BaZnSnS4 is a wide-gap material with a band gap of 3.25 eV. The band gap in Sm4GaSbS9 amounts to approximately 2.23 eV. For Ni3Bi2S2, the band gap is zero. For Cu3PS3Se, the band gap is 2.06 eV.